MnSi
Gap: 0 eV

Co₃Si
Gap: 0 eV

Sr₂SiS₄
Gap: 4.35 eV

CdSiAs₂
Gap: 1.55 eV

PrSi
Gap: 0 eV

Ba0.928Ca0.072Si2
Gap: 1.17 eV

Cr₃Si
Gap: 0 eV

TiSiRu₂
Gap: 0.24 eV

Fe₃Si₅Y₂
Gap: 0 eV

LaSi₂
Gap: 0 eV